BiSbYO₄Cl is a semiconductor whose energy gap is about 2.35 eV. Going from Cu2.95SbSe4 to PbSb₂S₄, the energy gap rises from 0.29 eV to 1.13 eV. For LaPd₂Sb₂, the energy gap is zero.